- HoB2 (P6/mmm, 2 K): saturation moment per atom (experimental) 3.003 μB
- ScFe2 (P63/mmc, powder, 4 K): saturation moment per atom (experimental) 0.7733 μB
- Co2Mn1.1Al0.9 (Fm-3m, 4.2 K): saturation moment per atom (experimental) 1.002 μB
- Fe0.5Co0.5 (Pm-3m): saturation moment per atom (experimental) 2.42 μB